Some typical values of the band gap are 0.12 eV for GaNb₄Se₈, 0 eV for Nb₂Pt, 0 eV for Nb₂₁S₈, 2.3 eV for Nb₂SnO₆, 2.7 eV for Bi₂InNbO₇ and 1.3 eV for CuNb₃O₈.